What is the energy gap of diiron arsenide? It has none, as it is a metal.

The energy gap is 2.15 eV in Gd2FeSbO7, against 0.43 eV in Fe0.17ZrSe2.

Y2Fe14B has an energy gap of 0 eV. It is a metal.